SrNi2As2
Band gap: 0 eV

Cu2SrGeS4
Band gap: 2.8 eV

Sr2YNbO6
Band gap: 3.9 eV

KSrCO3F
Band gap: 6.36 eV